compound	Debye temperature (measured) [K]
Ca3Rh4Sn13 (Pm-3n, polycrystal, calorimetric)	213
Zr4Rh2O (Fd-3m, polycrystal, calorimetric)	189
RbBr (Fm-3m, elastic)	136.5
Li2Pt3B (P4332, from the heat capacity)	240